Researchers measured CoFe2O4 (Fd-3m, powder, 5 K) and found that its saturation moment per atom is 0.49 μB.